## CaGeO3 (P-1): Mean cation-oxygen bond length of the mixed tetrahedral site T3 (96.5% Ge, 3.5% Si) in wollastonite-type CaGeO3 with 15% of the Ge replaced by Si
Lab-measured results
value: 1.739 A

## Mn3WO6 (R3, polycrystal, 295 K): Mean Fe-O bond length of the Fe2+ octahedron in Mn2FeWO6 (one Mn in three replaced by Fe), at room temperature
Lab-measured results
value: 2.154 A

## NaAlSi (P4/nmm, powder, 295 K): Lattice constant a under a pressure of 5.2 GPa at room temperature (absolute value; down from 4.16 Å at 0.25 GPa)
Lab-measured results
value: 4.05 A

## Na2Mg(CO3)2 (R-3): Hexagonal lattice constant a under 13.66 GPa of hydrostatic pressure at room temperature, down from 4.9514 A at zero pressure
Lab-measured results
value: 4.7872 A

## C22H14 (P-1, powder): Lattice constant a (shortest axis) of pentacene at 1.99 GPa hydrostatic pressure, down from 6.256 A at ambient pressure
Lab-measured results
value: 6.102 A

## TiAl (P4/mmm, polycrystal): Lattice constant a of γ-TiAl (face-centred tetragonal cell, √2 times the primitive a) holding 11.9 at.% Nb and 45.5 at.% Al, quenched from 1000 °C, up from 4.014 Å at 5.0 at.% Nb (46.1 at.% Al) and 4.017 Å at 5.6 at.% Nb (46.5 at.% Al)
Lab-measured results
value: 4.032 A

## TlInS2 (R-3m): Lattice constant c of hexagonal P63/mmc TlInS2-III (2 formula units per cell), into which R-3m TlInS2-II (c = 22.23 A, 3 formula units per hexagonal cell) transforms at 30 kbar and 400 degC
Lab-measured results
value: 14.88 A

## AlHO2 (Pmn21, 295 K): Lattice constant along the twofold screw axis (a in P21nm, c in standard Pmn21) at 3.42 GPa, down from 4.7202 A at ambient pressure
Lab-measured results
value: 4.6824 A